MnAl6 has a band gap of 0 eV. It is a metal.

What is the band gap of AuMn? It has none, as it is a metal.

The band gap of PrMnO3 is approximately 1.0 eV.

YbMnO3 ($E_g$ = 1.35 eV) is a semiconductor.